TmCrO3
Gap: 3.29 eV

CrSiTe3
Gap: 0.4 eV